The accepted value for the band gap of Ag2MoO4 is 3.38 eV.

Li0.6Ag0.4GaS2 is characterized by a band gap of 3.4 eV.

AgAlS2 possesses a band gap of 3.13 eV.

What is the band gap of Ag5Pb2O6? It has none, as it is a metal.

The band gap of Ag2ZnGeS4 is about 2.5 eV.

The band gap in Ag2BaGeS4 amounts to 2.12 eV.

Eg(AgIO4) = 1.69 eV.

Take the band gap of AgInS2 (chalcopyrite) to be 1.9 eV.

The conduction band of Rb2Ag2GeSe4 lies about 1.83 eV above its valence band.

The band gap in AgIn5Se8 amounts to 1.1 eV.